formula	value (experimental) [GPa/GPa]
Ti (P6/mmm, powder): Pressure derivative of the bulk modulus of omega-Ti at room temperature, B0' = 3.8 +/- 0.5, from a third-order Birch-Murnaghan fit of volume against pressure up to 16 GPa with B0 = 138 GPa. Positive means that the crystal stiffens under compression	3.8
La2C3 (I-43d, powder): Slope of the bulk modulus of La2C3 with hydrostatic pressure (not biaxial strain), dB/dP at zero pressure and room temperature, from a Birch fit to cell volumes up to 30 GPa with B0 = 89.0 GPa; positive means stiffer under compression	5.5